Measured properties

MnPS3 (C2/m, monoclinic layered) by measurement -> unit cell a = 6.078 Å, b = 10.533 Å, c = 6.789 Å
MgSiO3 (Pbcn) by measurement -> unit cell a = 9.349 Å, b = 8.929 Å, c = 5.361 Å, 11.19 Å³ per atom
Mn3O4 (I41/amd, film) by measurement -> unit cell a = 5.766 Å, c = 9.416 Å
YMnO3 (Pnma, film, 106 nm, (001) face) by measurement -> unit cell c = 5.26 Å
LaNi2(P0.25Ge0.75)2 (I4/mmm, ThCr2Si2-type body-centred tetragonal, 300 K) by measurement -> unit cell a = 4.135 Å, c = 9.801 Å
Fe0.67V1.33O3 (R-3c) by measurement -> unit cell a = 5.01 Å, c = 13.81 Å
Sr2FeSbO6 (P21/c) by measurement -> unit cell b = 5.597 Å
SmInCu2 (Fm-3m) by measurement -> unit cell a = 6.732 Å, 19.07 Å³ per atom
Al2SiO5 (Pnnm) by measurement -> unit cell a = 7.793 Å, b = 7.897 Å, c = 5.556 Å, 10.69 Å³ per atom
KNaO (P4/nmm) by measurement -> unit cell a = 4.002 Å, c = 6.214 Å
LiFePO4 (Pnma, powder, olivine, Pnma setting) by measurement -> unit cell b = 4.69 Å, c = 5.996 Å
Pd2Mo3N (P4132, powder) by measurement -> unit cell a = 6.817 Å